The band gap is 3.2 eV for ScNb(PbO₃)₂, 4.24 eV for ScV0.1P0.9O4, 0 eV for PdSc, 3.27 eV for Ba₃Sc₂Cu₂S₂O₅, 1.63 eV for EuScCuS₃ and 2.24 eV for SrScCuS₃.